The valence and conduction bands of SiBiTe3 are separated by 0.25 eV.

Bi2O2(OH)(NO3) and BaZr0.9999Bi0.0001O3 have band gaps of 3.24 and 4.9 eV, respectively.

Take the band gap of Cs3Bi0.4Sb1.6Br9 to be 2.47 eV.

The band gap of Ba2FeBiS5 is 1.28 eV.

Another example is Bi2Ti2O7, with a band gap of about 3.0 eV.

Bi2Sn2O7 possesses a band gap of around 2.75 eV.

Bi4MoWO12's band gap is around 2.59 eV.

What is the band gap of BiI? It is 0.14 eV.

Take the band gap of CuBi(PSe3)2 to be about 1.2 eV.